What is the band gap of CeNiAsO? It has none, as it is a metal.

What is the band gap of CeRu2Ge2? It has none, as it is a metal.

CeNi2Ge2 is a metallic conductor, and has no band gap.

CePd2Ga is a metal, with no band gap.